Rubidium (Rb) is metallic, so its band gap is 0 eV. Another example is Rb4GeP4Se12, with a band gap of 2.0 eV. Another example is Rb1.54Cu0.77Ti7.23O16, with a band gap of about 2.35 eV. Rubidium germanium bromide (RbGeBr3) (E_g = 2.74 eV) is a semiconductor. The accepted value for the band gap of rubidium germanium trichloride is 3.9 eV. With a band gap of approximately 1.2 eV, RbHfCuSe3 is a semiconductor. Rb7NbAs4 is a semiconductor. Its band gap is about 1.8 eV. The conduction band of Rb6(PS5)(P2S10) lies 2.3 eV above its valence band. RbHgSbSe3 is a semiconductor whose band gap is 1.75 eV. Rubidium hexaiodotellurate(IV) (Rb2TeI6) is a semiconductor whose band gap is 1.43 eV.